lutetium dicarbide
Bandgap: 0 eV

Lu0.5Tm0.5VO4
Bandgap: 3.66 eV